Band gap
- Zn2NF: 2.8 eV
- YZnAsO: 1.9 eV
- Sr(ZnSb)2: 0.27 eV
- Cu1.97Zn0.98Ge0.09Si0.93Se4: 2.04 eV
- Zn0.5Mg0.5Ga2O4: 4.75 eV
- Li2ZnSnSe4: 2.0 eV